Yttrium palladium bismuthide ($E_g$ = 0.1 eV) is a narrow-gap material.

What is the gap of lithium yttrium fluoride? It is around 10.3 eV.

Yttrium indium oxide (YInO₃) has a gap of 3.8 eV.

B₁₂Y has no gap: it is a metal.

The gap of YMn₂O₅ is 1.21 eV.

Take the gap of Ba₂YGaTe₅ to be approximately 1.08 eV.